Gap
- CdS (wurtzite): 2.42 eV
- BaAu₂S₂: 2.49 eV
- CdHgC₄(SN)₄: 3.27 eV
- zirconium trisulphide: 2.1 eV